Table 6. Bandgap of some solids
Material	Eg (eV)
Cd0.9766Zn0.0234Te	1.51
Cd0.9716Zn0.0284Te	1.53